What is the band gap of CsMoO3(IO3)? It is 3.1 eV. It takes 2.83 eV to lift an electron across the band gap of Cs3Sb0.96Bi1.04Cl9. Going from CsHgBr3 to Cs2AgBr2I, the band gap rises from 3.0 eV to 3.53 eV. Cs2TiI2Br4 and CsZnPrTe3 have band gaps of 1.38 and 2.12 eV, respectively.